The band gap is 1.4 eV for CdSe0.4Te0.6 and 4.3 eV for lead(II) selenate (PbSeO4).